Yttrium oxyfluoride's bandgap is approximately 7.2 eV. BaSF's bandgap is around 2.7 eV. $E_g$(lithium lutetium fluoride) = 11.0 eV. It takes approximately 9.0 eV to lift an electron across the bandgap of nickel fluoride. $E_g$(EuAgSeF) = 2.11 eV. The conduction band of Ba2InO3F lies 4.28 eV above its valence band.